compound	value (experimental) [mJ/m2]
Cu (Fm-3m): Intrinsic stacking-fault energy of fcc Cu with 13.0 at.% of the Cu replaced by Al; absolute value, positive means the fault costs energy (lowered from 43 mJ/m2 in pure Cu)	6
FeCoNiCr (Fm-3m, face-centered cubic solid solution): intrinsic stacking fault energy, fcc (111)	27